The energy gap is 0 eV for Pt2Si2Y, 0 eV for PtTl2, 0 eV for NbPtGe, 0 eV for SrPtAs, 0 eV for MgPtSi and 0 eV for Pt3Te4.